| composition | highest zone-centre phonon [cm⁻¹], experimental |
|---|---|
| MnWO4 (P2/c) | 885 |
| Li2IrO3 (C2/m, powder) | 640 |
| BN (P63/mmc, hexagonal, AA' stacking) | 1370 |
| AuSbTe (C2/c) | 159 |